caesium triiodide
Band-gap energy: 1.79 eV

gallium(III) iodate (Ga(IO3)3)
Band-gap energy: 3.94 eV